RhTeCl possesses a forbidden gap of approximately 0.7 eV. The valence and conduction bands of lead chlorofluoride are separated by approximately 5.2 eV. For LaBi2ClO4, the forbidden gap is approximately 2.79 eV. The valence and conduction bands of CsSnBr2.01Cl0.99 are separated by approximately 2.1 eV. Cesium cadmium chloride exhibits a forbidden gap of about 4.75 eV. It takes 4.1 eV to lift an electron across the forbidden gap of CsPb2Cl3.57Br1.43.